What is the band gap of CsGaS₃? It is 2.78 eV. CsGaSnS₄ is a wide-gap material. Its band gap is 3.02 eV. Cesium titanium bromide (Cs₂TiBr₆) and Cs₆Sn₂Se₄(PSe₅)₂ have band gaps of 1.8 and 2.09 eV, respectively. CsLi0.2W1.8O6 is known to have a band gap of approximately 3.5 eV. CsPb2Cl0.93Br4.07 has a band gap of around 3.88 eV.